| Compound | Eg (eV) |
|---|---|
| Li3GaP2 | 2.18 |
| lithium iodide | 6.1 |
| lithium metagermanate | 6.0 |
| Li0.031Ni0.969O | 3.84 |